Nb3Sn2 has no band gap: it is a metal.

CsSn0.66Ge0.34Br3 (E_g = 1.9 eV) is a semiconductor.

Calcium orthostannate's band gap is around 5.05 eV.

AgAlSnSe4's band gap is 1.85 eV.